Tl₂InGaTe₄ is characterized by a band gap of around 0.88 eV.

SmInO₃ has a band gap of 4.12 eV.

The band gap is 3.61 eV in Li₂In₂SiS₆, against 1.15 eV in Cd(InTe₂)₂.

V₃In is a metallic conductor, and has no band gap.

What is the band gap of AgIn₂? It has none, as it is a metal.